| Crystal | Band-gap energy (eV) |
|---|---|
| MnCdTe₂ | 2.1 |
| Te₃Cl₂ | 1.52 |
| USbTe | 0 |
| TaTe₂ | 0 |
| Cs₂ZnGe₃Te₈ | 1.07 |
| Bi₂Te₃ | 0.15 |